Reported measurements

Al0.995Fe0.005HO2 (Pnma) by measurement -> elastic constant C66 126 GPa
YVO4 (I41/amd, zircon, 300 K) by measurement -> elastic constant C66 16 GPa
CaWO4 (I41/a, 300 K) by measurement -> elastic constant C66 45 GPa
TiO2 (P42/mnm) by measurement -> elastic constant C66 192 GPa